Pd16S7 is a metal ($E_g$ = 0 eV).

Ta4Pd3Te16 has no band gap: it is a metal.

What is the band gap of Pd2SnU2? It has none, as it is a metal.

The conduction band of K2PdBr4 lies about 1.82 eV above its valence band.